Table 8. Band gap of some solids
Material	E_g (eV)
PbTa₄O₁₁	3.8
Pb₄(BO₃)₂SO₄	3.65
PbGeS₃	2.57
PbCO₃	4.4
PbFe₂Te₄	0.55
Cs₄PbCl₆	4.37
Pb0.85Sn0.15Te	0.11
Pb₅Sb₈S₁₇	1.5
PbSbO₂I	2.48
CsPbBr0.9Cl2.1	2.72